The gap of CuTe₂Br is around 1.2 eV.

The accepted value for the gap of CsHfCuS₃ is 1.7 eV.